Values from experiment

- SrFe2As2 (I4/mmm, in the distorted spin-density-wave phase, from the low-temperature heat capacity, on a single crystal): Debye temperature (measured) 245 K
- K (Im-3m): Debye temperature (measured) 91 K
- HfNbTiVZr (Im-3m, calorimetric): Debye temperature (measured) 209 K
- Sr2CuTe0.8W0.2O6 (I4/m, calorimetric): Debye temperature (measured) 390 K
- N2 (Pa-3, calorimetric, 4.2 K): Debye temperature (measured) 81 K
- Li2Pd3B (P4332, from the heat capacity): Debye temperature (measured) 228 K
- Fe3Si (Fm-3m, elastic): Debye temperature (measured) 501 K
- TiSe2 (P-3m1, ceramic, hexagonal layered, charge density wave state, calorimetric): Debye temperature (measured) 220 K